AuGa2 has no forbidden gap: it is a metal. For Ga0.878In0.122As0.113Sb0.887, the forbidden gap is about 0.58 eV. (Al0.11Ga0.89)2O3 has a wider forbidden gap (4.88 eV) than La3GaS5O (2.3 eV). The valence and conduction bands of mercury selenogallate are separated by around 1.95 eV. The forbidden gap of calcium gallium sulfide (CaGa2S4) is approximately 4.2 eV. Gallium telluride has a wider forbidden gap (1.66 eV) than CuGa0.25In0.75Se2 (1.13 eV). Another example is Cu1.10Ga1.09Ge0.91S4, with a forbidden gap of 2.49 eV. Cadmium thiogallate has a 3.44 eV forbidden gap.